AgGaGeS4 is a semiconductor with a band gap of 2.8 eV.

Mn3Ga is a metal (E_g = 0 eV).

MnGa2Se4 (E_g = 2.5 eV) is a semiconductor.

Bi2Ga4O9 has a band gap of 2.75 eV.

For La3Ga5.5Nb0.5O14, the band gap is around 3.95 eV.

The conduction band of In0.93Ga0.07As lies 0.48 eV above its valence band.

The band gap of Zn0.76Ga0.24N0.24O0.76 is around 2.83 eV.

For AgCd2GaSe4, the band gap is approximately 1.7 eV.

The band gap of Li0.1Zn0.9Ge1.1Ga0.9N3 is approximately 3.1 eV.

The valence and conduction bands of ZnGa6Pb5S15 are separated by approximately 2.32 eV.